Zr₂SC is metallic, so its bandgap is 0 eV.

Na₂HC₃N₃O₃ is an insulator whose bandgap is 5.06 eV.

The conduction band of SbSeBr lies 1.84 eV above its valence band.

Consider NiBr₂, which has a bandgap of approximately 3.5 eV.

The bandgap of Cs₂PtBr₆ is 1.88 eV.

The valence and conduction bands of CsPbBr2.7Cl0.3 are separated by approximately 2.36 eV.

Eg(InBr) = 2.13 eV.

Another example is Cs₂AgTlBr₆, with a bandgap of around 0.95 eV.

CsPb2Cl0.93Br4.07 possesses a bandgap of 3.88 eV.

The accepted value for the bandgap of Cs2SnCl4.86Br1.14 is about 4.03 eV.